What is the band gap of Rb2AgPS4? It is 2.6 eV.

The band gap of RbOs2O6 is 0 eV, as it is metallic.

The band gap of Rb2MnP2Se6 is 2.41 eV.

For Rb, the band gap is zero.

The band gap of Bi2Rb is 0 eV, as it is metallic.

Rb2Ag2GeSe4 is a semiconductor with a band gap of 1.83 eV.

For RbGeCl3, $E_g$ = 3.9 eV.

RbCdCO3F is characterized by a band gap of about 5.35 eV.

What is the band gap of RbSn2Br5? It is 3.08 eV.

Take the band gap of Rb2Gd4Cu4S9 to be 1.94 eV.